ScCu is a metal (Eg = 0 eV). Another example is Cu2ZnSnS0.92Se3.08, with a band gap of about 1.19 eV. It takes approximately 2.3 eV to lift an electron across the band gap of K2Cu2GeS4. CuTaO3 has a band gap of 2.23 eV. The valence and conduction bands of KHfCuSe3 are separated by about 1.3 eV. Cu3PS3Se has a 2.06 eV band gap. CuTlTe2 is characterized by a band gap of around 0.9 eV. For Cu2Ga2.4ZnS5.6, the band gap is about 2.3 eV. The conduction band of Sr2ScO3CuSe lies 2.95 eV above its valence band. With a band gap of 2.8 eV, Cu2SrGeS4 is a semiconductor.